Zr₅Sb₃ is a metallic conductor, and has no band gap. The band gap is 3.0 eV in BaZr0.84Fe0.16O3, against 1.28 eV in Ba₃Zr₂S₇. Zr0.2Ti0.8S3's band gap is about 1.19 eV. For zirconium, the band gap is zero. Zirconia (ZrO₂) is an insulator. Its band gap is around 5.8 eV. Sb₂Zr₃ has a band gap of 0 eV. It is a metal. What is the band gap of Zr₃Pb? It has none, as it is a metal. Zr0.25Nb0.75 has a band gap of 0 eV. It is a metal. ZrAl is a metallic conductor, and has no band gap.